Consider LaFS0.25Se0.75, which has a band gap of approximately 2.28 eV.

For SnB2O3F2, the band gap is 5.1 eV.

The conduction band of YOF lies 7.2 eV above its valence band.

The accepted value for the band gap of C16H22Cl6F2N2Sn is around 4.24 eV.